Laboratory data

compound & method & unit cell \\
\hline
Y0.9Gd0.1Fe2H4.3 (Fd-3m, powder, C3, cubic C15-derived hydride, 300 K) & experiment & a = 8.004 Å \\